CuInSe2 (I-42d, Hall, 300 K) was studied experimentally, and its hole mobility equals 150 cm²/(V s). GaAs (F-43m, Hall, 295 K) was studied experimentally, and its hole mobility equals 450 cm²/(V s). AlSb (F-43m, 8.9e+14 carriers per cm³, Hall, 295 K) was studied experimentally, and its hole mobility equals 450 cm²/(V s). ZnSiP2 (I-42d, 295 K) was studied experimentally, and its hole mobility equals 25 cm²/(V s). As measured, Cu2Ga0.01Ge0.99Se3 (Imm2, 9.5e+19 carriers per cm³, Hall, 295 K) is found to have a hole mobility of 7.3 cm²/(V s). CoP3 (Im-3, polycrystal, 87% dense, 3.3e+19 carriers per cm³, Hall, 295 K) was studied experimentally, and its hole mobility equals 748 cm²/(V s). CdSnAs2 (I-42d, 295 K) was studied experimentally, and its hole mobility equals 190 cm²/(V s). As measured, PtO (P42/mmc, film, 1.2e+21 carriers per cm³, Hall, 295 K) is found to have a hole mobility of 1.6 cm²/(V s). LaCuSO (P4/nmm, film, Hall, 300 K) was studied experimentally, and its hole mobility equals 0.5 cm²/(V s). EuCd2Sb2 (P-3m1, polycrystal, 4.4e+18 carriers per cm³, Hall, 295 K) was studied experimentally, and its hole mobility equals 182 cm²/(V s).